Experimental results

## Fe3O4 (Fd-3m, cubic inverse spinel, 300 K)
Experimental results
bulk modulus: 181 GPa

## Pt (Fm-3m)
Experimental results
bulk modulus: 280.1 GPa

## Bi2Sr2CaCu2O8 (I4/mmm, powder)
Experimental results
bulk modulus: 62 GPa

## Cu (Fm-3m)
Experimental results
bulk modulus: 137 GPa